Forbidden gap
- naphthalene (C10H8): 5.0 eV
- C24H26N2O2S2: 2.74 eV
- dihydrogen monoxide: 7.4 eV
- NaH4C3N3O4: 5.06 eV